Experimental results

## In2O3 (Ia-3, film): Solubility limit of Fe on the In sites of a sputtered In2O3 film: the Fe content above which the lattice constant stops falling and a second phase appears
Lab-measured results
value: 20 % of In sites